Some typical values of the gap are 1.86 eV for LiCu3TiSe4, 10.4 eV for LiSrAlF6, 2.03 eV for Li2MnSnSe4, 3.85 eV for Li0.016Ni0.984O, 11.0 eV for LiLuF4 and 0 eV for AgLu.